GeNb2 is metallic, so its band gap is 0 eV.

The band gap in BaGeOS2 amounts to about 4.43 eV.

YFe2Ge2 has no band gap: it is a metal.

GeRh is a metallic conductor, and has no band gap.

Li2ZnGeS4 possesses a band gap of 4.07 eV.

BaGe7P12 is a semiconductor whose band gap is 1.6 eV.

With a band gap of 2.15 eV, Na8Eu2(Ge2S6)2 is a semiconductor.

Ag8GeS6 is a semiconductor whose band gap is 1.39 eV.

The band gap of Tl4GeSe4 is 1.6 eV.

The valence and conduction bands of Y6Ge2.5S14 are separated by approximately 1.71 eV.